Lanthanum tantalum oxynitride (LaTaON2) has a 2.0 eV energy gap.

How wide is the energy gap in magnesium nitride (Mg3N2)? It's around 2.8 eV.

C20H6F12N2S2 possesses an energy gap of 2.91 eV.

Consider Mn0.55Zn0.45GeN2, which has an energy gap of 2.6 eV.

V3AsN is a metal, with no energy gap.

For LaN5Si3, E_g = 4.5 eV.

Another example is lutetium(III) nitride (LuN), with an energy gap of 1.6 eV.

YTaN2O is a semiconductor with an energy gap of approximately 2.1 eV.

Another example is thorium nitride chloride (ThNCl), with an energy gap of approximately 3.79 eV.

The energy gap in KTaN2 amounts to 2.5 eV.